Bandgap
- Lu0.5Tm0.5VO4: 3.66 eV
- thulium vanadate (TmVO4): 3.7 eV
- thulium chromite: 3.29 eV
- SrTmCuS3: 2.57 eV